Li₂SrTa₂O₇ (E_g = 3.9 eV) is a wide-gap material.

Take the bandgap of CaNbO₂N to be 2.0 eV.